Barium triselenide (BaSe3) (E_g = 1.6 eV) is a semiconductor.

With a band gap of approximately 3.3 eV, barium bismuth niobate is a wide-gap material.